Experimental results

[measured] TePb (Fm-3m, polycrystal): Upper bound on the solid solubility of ZnTe in PbTe doped with 1.5% Na: the limit is less than this amount, and excess ZnTe precipitates (a bound, not the limit itself; temperature not given): value = 1 mol% ZnTe